The conduction band of Cs2SnI2Cl2 lies approximately 2.62 eV above its valence band.

CsSnIBr2 exhibits a bandgap of 1.65 eV.

CsZnLaTe3 is a semiconductor with a bandgap of 2.12 eV.

With a bandgap of about 7.3 eV, CsBr is an insulator.

CsSnBr0.99Cl2.01 (Eg = 2.42 eV) is a semiconductor.

Cs2SnI5.28Cl0.72 has a 1.38 eV bandgap.

Cs2MgGe3Se8 is a semiconductor whose bandgap is 2.04 eV.

It takes 2.54 eV to lift an electron across the bandgap of Cs3Bi2Br9.

How wide is the bandgap in CsNiI3? It's 1.47 eV.

The bandgap of Cs3Bi2Br6.75Cl2.25 is around 2.67 eV.